Rb2Cr3As3
Band gap: 0 eV

BaZn2As2
Band gap: 0.23 eV

As3Pd5
Band gap: 0 eV

GaAs0.2Sb0.8
Band gap: 0.68 eV

niobium monoarsenide (NbAs)
Band gap: 0 eV

Ga2.25As0.75Se2.25
Band gap: 1.7 eV

GaP0.8As0.2
Band gap: 2.2 eV

cobalt arsenide
Band gap: 0 eV

Hg3AsSe4I
Band gap: 2.13 eV

zinc monoarsenide
Band gap: 0.9 eV